The energy gap is 0.34 eV for CaIrO3, 0 eV for IrSiY, 0 eV for Ge5Ir3Y2, 0.9 eV for IrS2, 0.62 eV for Sr2IrO4 and 1.0 eV for KAg3Se2.